Table 6. Band gap of some solids
Material	$E_g$ (eV)
PuPd3	0
CePdIn	0